The energy gap of Sn3Se5S (1.41 eV) is narrower than that of ZnSnP2 (chalcopyrite) (1.66 eV).